For SrZn2P2, the gap is approximately 1.7 eV.

Zinc iodate (Zn(IO3)2) is known to have a gap of 3.9 eV.

ZnGa6Pb5S15's gap is 2.32 eV.

The gap of zinc germanium diphosphide (ZnGeP2) is about 2.2 eV.